| formula | unit cell, measured |
|---|---|
| SnPd3 (Pm-3m) | a = 3.975 Å |
| PdSe2O5 (C2/c, 193 K) | a = 12.198 Å, b = 5.55 Å, c = 7.2 Å |
| La2Al2I (P63/mmc) | a = 4.372 Å, c = 17.605 Å |
| Mg(NH3)6Cl2 (Fm-3m, powder, 295 K) | a = 10.196 Å |
| Cs3BP2 (C2/c) | a = 9.834 Å, b = 9.674 Å, c = 9.859 Å |
| P2PbO6 (P21/c) | 13.91 Å³ per atom |
| UMoC2 (Pnma) | a = 5.625 Å, b = 3.249 Å, c = 10.98 Å |
| GdTlS2 (R-3m) | a = 4.048 Å, c = 22.4 Å |
| Ag2F (P-3m1, powder, 300 K) | c = 5.695 Å |
| La0.8Pb0.2MnO3 (R-3c) | a = 5.502 Å, c = 13.293 Å |
| Tl2B4O7 (P-1) | 13.35 Å³ per atom |
| VTeH7C2NO5 (P21/c, 100 K) | 9.90 Å³ per atom |
| C14H15NO2 (P-1, 293 K) | 8.68 Å³ per atom |
| BaNi2As2 (I4/mmm) | a = 4.112 Å, c = 11.54 Å |
| DyAgGe (P-62m) | a = 7.107 Å, c = 4.197 Å |
| Al0.700Fe0.936Si0.364 (Pm-3m) | a = 2.847 Å |
| Nd2SO2 (P-3m1) | a = 3.946 Å, c = 6.79 Å, 18.31 Å³ per atom |
| CdI2 (P3m1) | a = 4.24 Å, c = 47.84 Å, 35.47 Å³ per atom |
| RhF5 (P21/c) | 13.83 Å³ per atom |
| TmAgO2 (R-3m, powder) | a = 3.467 Å, c = 18.588 Å |
| Dy6Mg(SiSe7)2 (P63, 298 K) | a = 10.243 Å, c = 5.955 Å |
| CsHoS2 (P63/mmc) | a = 4.052 Å |
| NdSeF (P4/nmm, powder) | a = 4.02 Å |
| Cr0.72Ru0.28 (Im-3m, disordered body-centred cubic) | a = 2.937 Å |